Band gap
- zirconia (ZrO2): 5.8 eV
- ZrSSe: 1.46 eV
- zirconium diselenide (ZrSe2): 1.2 eV
- zirconium nickel tin (ZrNiSn): 0.46 eV